BaZr0.5Sn0.5O3 exhibits a band gap of about 4.2 eV. BaAl2B2O7 is an insulator with a band gap of 6.19 eV.